Zn0.9Ga0.1N0.1O0.9
Band gap: 2.82 eV

Ga4Pb4GeS12
Band gap: 2.35 eV

CuGa0.3Al0.7O2
Band gap: 2.1 eV

Cu0.65Ga0.615Ge0.375S2
Band gap: 2.36 eV